The accepted value for the band gap of NaSbSe2 is 1.3 eV.

For BaFe4Sb12, the band gap is zero.

Ga0.832In0.168As0.134Sb0.866 exhibits a band gap of about 0.56 eV.

Another example is K2CsSb, with a band gap of 1.0 eV.

With a band gap of 1.7 eV, antimony(III) sulfide (Sb2S3) is a semiconductor.

For lanthanum diantimonide, the band gap is zero.